Measured properties

Task: give the experimental result for Na4MoS3O14 (P212121, 120 K).
Answer: unit cell a = 8.474 Å, b = 9.289 Å, c = 15.105 Å, 13.51 Å³ per atom

Q: What unit cell has been measured for Sm0.8Y0.2MnSi (P4/nmm)?
A: a = 4.033 Å, c = 7.133 Å.

Task: give the experimental result for FeRh4 (Fm-3m).
Answer: unit cell a = 3.782 Å

Task: give the experimental result for TaMoS4 (P63/mmc).
Answer: unit cell a = 3.252 Å, c = 12.1 Å

Q: What unit cell has been measured for PW4O14 (P212121)?
A: a = 5.294 Å, b = 6.553 Å, c = 29.7 Å, 13.56 Å³ per atom.

Q: What unit cell has been measured for Sr2RuO4 (I4/mmm, 100 K)?
A: a = 3.86 Å, c = 12.729 Å, 13.55 Å³ per atom.

Task: give the experimental result for ZnP2H6O5 (P21/c).
Answer: unit cell 10.27 Å³ per atom

Task: give the experimental result for Hg3S2Cl2 (I213).
Answer: unit cell a = 8.949 Å, 25.60 Å³ per atom